Table 1. Bandgap of some solids
Material	$E_g$ (eV)
Zn4In2S7	2.79
Cu2SrSiS4	3.04
Lu2S3	3.18
CaFeOS	1.43
Ba2FeSbS5	0.95
PrMo6S8	0